Laboratory data

Measurements on Cs3Bi0.96Sb1.04Br9 (P-3m1, absorption edge) yield an optical gap of 2.47 eV.